CeCu2Ge2
Band gap: 0 eV

CeIn3
Band gap: 0 eV

CeErS3
Band gap: 1.3 eV

Ce2RhIn8
Band gap: 0 eV

Ce3Sn7
Band gap: 0 eV

cerium monosulfide (CeS)
Band gap: 0 eV